Ce2TeO2 (Eg = 2.1 eV) is a semiconductor.

Lu0.5Ho0.5VO4 is a wide-gap material. Its band gap is 3.68 eV.